Copper magnesium tin sulfide is characterized by a band gap of approximately 1.6 eV.

With a band gap of approximately 3.37 eV, MgTi2(PO5)2 is a wide-gap material.